Table 5. Forbidden gap of some solids
Material	E_g (eV)
CuGa0.95In0.05S2	2.41
TlSbP2S6	2.34
Na2In2SiS6	3.27
KInSnS4	2.3
Cu0.645Ga0.615Ge0.38S2	2.28
thallium monosulfide (TlS)	0.9